How wide is the band gap in AlF3? It's about 11.0 eV.

It takes 9.0 eV to lift an electron across the band gap of MnF2.

The conduction band of LiYF4 lies 10.3 eV above its valence band.

Sr2TiO3F2 (E_g = 3.36 eV) is a wide-gap material.